HgI2 (tetragonal) is a semiconductor. Its band gap is 2.13 eV. Hg3K has no band gap: it is a metal. The valence and conduction bands of Hg3AsSe4I are separated by 2.13 eV. What is the band gap of CaHg5? It has none, as it is a metal.